For LiInO₂, $E_g$ = 4.0 eV. InAs ($E_g$ = 0.36 eV) is a narrow-gap material. YbInCu₄ is a metallic conductor, and has no energy gap. Zn₂InGaO₅ ($E_g$ = 3.23 eV) is a wide-gap material. Consider KInSn₂S₆, which has an energy gap of approximately 2.17 eV. The conduction band of Ga0.90In0.10Se lies approximately 1.92 eV above its valence band.